The band gap in NdSF amounts to 2.6 eV.

It takes 4.28 eV to lift an electron across the band gap of Nd2SO2.